What is the band gap of Cs4Cd(BiCl6)2? It is 3.2 eV. Ba2CdTeO6 is a wide-gap material. Its band gap is around 3.3 eV.